Some typical values of the gap are 0 eV for RuBi₃ and 0.24 eV for Mg3Sb1.2Bi0.8.